Tl3Bi3(PS4)4 (E_g = 1.88 eV) is a semiconductor. InP is characterized by a band gap of around 1.35 eV. It takes around 1.9 eV to lift an electron across the band gap of Si4P4Ru. What is the band gap of AlP? It is approximately 2.45 eV.